It takes 0.4 eV to lift an electron across the band gap of LiMgBi. Bi1.5Sb0.5Te1.7Se1.3 is characterized by a band gap of 0.24 eV. KBi₃S₅ is known to have a band gap of around 1.26 eV. The accepted value for the band gap of Bi₂OS₂ is 0.99 eV. Ba2As1.25Bi0.75Se5 is a semiconductor with a band gap of approximately 1.37 eV. The conduction band of BiSbYO₄Cl lies 2.35 eV above its valence band.